Reported measurements

MnP (Pnma, for Mn) | lab-measured | ordered moment 1.29 μB
UCo2Ge2 (I4/mmm, polycrystal, for U, 13 K) | lab-measured | ordered moment 1.5 μB